| Compound | Forbidden gap (eV) |
|---|---|
| U₃Ni₃Sb₄ | 0.27 |
| FeNi₂Se₄ | 0 |
| TlNi₂Se₂ | 0 |
| tantalum nickel sulfide (Ta₂NiS₅) | 0.27 |